Laboratory data

formula, source, value [MJ/m3]
"FeCo (Pm-3m, 295 K): Magnitude of the tetragonal magnetoelastic coupling constant |b1| of Fe50Co50 at room temperature (approximate): the uniaxial magnetic anisotropy energy induced per unit of small tetragonal strain (strain along [001] less the transverse strain); the sign is not given", experimental, 34